Measured properties

According to lab measurements, Mn3Sn (P63/mmc, along c, 300 K) has a resistivity of 236.6 μΩ cm.